Zirconium nickel stannide (ZrNiSn) possesses a gap of 0.46 eV.

The gap of LaNi₂P₂ is 0 eV, as it is metallic.

Bi₃Ni has no gap: it is a metal.

FeNi₂Se₄ is a metallic conductor, and has no gap.